The band gap is 2.42 eV in AgAlP₂Se₆, against 1.38 eV in Tb₄O₄Se₃. The accepted value for the band gap of Ba₃SnSb₂Se₈ is 0.97 eV. Cu₂OSeO₃ is characterized by a band gap of around 2.5 eV.